Bi0.5Y0.5VO4 is a semiconductor with a forbidden gap of 2.7 eV. The valence and conduction bands of BiOBr are separated by about 2.75 eV.